Bi0.5Y0.5VO4
Band gap: 2.7 eV

Ge₁₀Ir₄Y₅
Band gap: 0 eV

CLYC
Band gap: 7.5 eV

barium yttrium tantalate
Band gap: 4.6 eV

yttrium sesquioxide
Band gap: 5.6 eV

Y₂Ni₇
Band gap: 0 eV